Experimental results

compound	electron–phonon coupling constant (lab-measured)
LaPd3P (I-43m, polycrystal, McMillan)	0.38
Ta0.4Mo0.6B2 (P6/mmm, McMillan)	0.5
Ru7B3 (P63mc, ceramic, hexagonal Ru7B3, McMillan)	0.48
Mo (Im-3m, McMillan)	0.41
NbV (Im-3m, McMillan)	0.61
Au2Pb (Pbcn, orthorhombic distorted Laves phase, McMillan)	0.58
ThIr2 (Fd-3m, McMillan)	0.72
Hf3Ta2 (Im-3m, McMillan)	0.84
RuB2 (Pmmn, polycrystal, McMillan)	0.37
LaSnRh (P-62m, McMillan)	0.57
LaRu4P12 (Im-3, McMillan)	0.65
Ta (Im-3m, McMillan)	0.67
Bi2Rh3Se2 (C2/m, polycrystal, McMillan)	0.45